BiGaTeO6
Forbidden gap: 3.49 eV

Sm2Ti2S2O5
Forbidden gap: 2.0 eV